Laboratory data

composition & method & value [A] \\
\hline
Li (Fm-3m, 77 K): Cubic lattice constant a of fcc Li (Fm-3m) formed from bcc by plastic deformation at 77 K and ambient pressure (bcc Li in the same study: 3.50 A) & experiment & 4.41 \\